For Li3Ge3Se6, the forbidden gap is 2.08 eV.

The accepted value for the forbidden gap of Cu2MnGeS4 is 2.21 eV.

Na2In2GeS6 has a 3.17 eV forbidden gap.

CdGeP2 has a 1.8 eV forbidden gap.

The forbidden gap of EuPt4Ge12 is 0 eV, as it is metallic.

E_g(Ca3Al2Ge3O12) = 6.0 eV.

Consider CsTaGeS5, which has a forbidden gap of 1.99 eV.

Consider Fe2GeS4, which has a forbidden gap of around 1.36 eV.

The forbidden gap of Ca3Ir4Ge4 is 0 eV, as it is metallic.

E_g(Ge38Sb8I8) = 1.16 eV.